Table 3. Energy gap of some solids
Material	$E_g$ (eV)
Sr3GeOS4	4.1
SrZn2P2	1.7
SrCl2	7.5
SrLa4Ti4O15	3.82
SrAl12O19	7.6
SrAuSi3	0